TlPb₂Br₃I₂
Band gap: 2.53 eV

Hg₂TeBr₃
Band gap: 2.03 eV

Pb₂BO₃Br
Band gap: 3.33 eV

Cs2SnCl2.35Br3.65
Band gap: 3.4 eV

Cs2SnCl5.6Br0.4
Band gap: 3.87 eV

CuAlBr₃Cl
Band gap: 4.39 eV